Laboratory data

- CdS (P63mc): Approximate hydrostatic pressure above which wurtzite CdS gives way to the rocksalt phase: value (experimental) 28 kbar
- ReO3 (Pm-3m, cubic Pm-3m to tilted tetragonal P4/mbm, 300 K): second-order transition from Pm-3m to P4/mbm at room temperature: value (experimental) 5.2 kbar